Mo3Al2C is a metal ($E_g$ = 0 eV).

AlF3 is an insulator. Its band gap is around 11.0 eV.

ScAlAu2 has a band gap of 0 eV. It is a metal.

Consider SrAl2O4, which has a band gap of 6.5 eV.

AlLa3 has a band gap of 0 eV. It is a metal.

CaAlSiN3 ($E_g$ = 4.91 eV) is a wide-gap material.